Sr₂SnS₃F₂ has a 3.06 eV forbidden gap. The accepted value for the forbidden gap of TaO₂F is 4.1 eV. With a forbidden gap of 3.88 eV, Na₃Sn₂ClF₆ is a wide-gap material. EuCo₂P₂ has a forbidden gap of 0 eV. It is a metal. EuAuAs is a metal (Eg = 0 eV). HgEuSnS₄ is characterized by a forbidden gap of around 2.14 eV. For Eu₂O₃, the forbidden gap is 4.3 eV. Eu₃In₂P₄ exhibits a forbidden gap of 0.5 eV. It takes about 1.84 eV to lift an electron across the forbidden gap of K₂EuGeSe₅. Be₁₃Eu is metallic, so its forbidden gap is 0 eV.